It takes 1.03 eV to lift an electron across the band gap of Hg0.316Cd0.684Se.

The band gap of Cd2Hg2Br2S2 is around 2.41 eV.

CdCr2Se4 is a semiconductor. Its band gap is 1.3 eV.

Cs2Cd3Te4 is a semiconductor with a band gap of around 2.45 eV.